Cs₃AuP₂Se₈ (Eg = 2.24 eV) is a semiconductor. The energy gap of AuGa is 0 eV, as it is metallic.